KNa2FeO3 (Pnma) was studied experimentally, and its unit cell equals a = 6.505 Å, b = 6.196 Å, c = 10.206 Å, 14.69 Å³ per atom. As measured, Ba2CaReO6 (I4/m) is found to have a unit cell of a = 5.896 Å, c = 8.375 Å, 14.56 Å³ per atom. P4Ru (P-1) was studied experimentally, and its unit cell equals 15.44 Å³ per atom. As measured, Ba2ErNbO6 (Fm-3m) is found to have a unit cell of a = 8.427 Å. Mg1.2Fe0.8SiO4 (Imma) was studied experimentally, and its unit cell equals a = 5.739 Å, b = 11.515 Å, c = 8.316 Å. H18C4N3Cl3O (Pbcm, 293 K) was studied experimentally, and its unit cell equals a = 6.528 Å, b = 12.935 Å, c = 12.849 Å, 9.35 Å³ per atom. As measured, YbTi2Al20 (Fd-3m, 298 K) is found to have a unit cell of a = 14.689 Å, 17.23 Å³ per atom. K2TeS3 (P21/c, 293 K) was studied experimentally, and its unit cell equals a = 6.36 Å.